SrGe2O3S2 is a wide-gap material whose energy gap is 3.73 eV.

K3WO3F3 is a wide-gap material with an energy gap of around 4.3 eV.

BiB2O4(OH) is known to have an energy gap of around 4.28 eV.

Another example is NaOsO3, with an energy gap of 0.1 eV.